LuRhO3
Band-gap energy: 2.2 eV

C4H10N2O4
Band-gap energy: 5.1 eV

LaBi2ClO4
Band-gap energy: 2.79 eV

ZnO
Band-gap energy: 3.35 eV

Na3C3N3O3
Band-gap energy: 5.06 eV

Cu3LiSn2O6
Band-gap energy: 2.2 eV